Band gap
- Pb2V2Se2O11: 2.39 eV
- Ba2GaSe4: 1.63 eV
- CuCd2InSe4: 1.05 eV
- TiSe2: 0.08 eV
- PdSe: 0.2 eV
- Sn2SbSe2I3: 1.22 eV
- BaCu2Ge0.3Sn0.7Se4: 1.57 eV
- HfS1.2Se0.8: 1.66 eV
- GeSe: 1.16 eV
- CaFeSeO (Pnma): 1.83 eV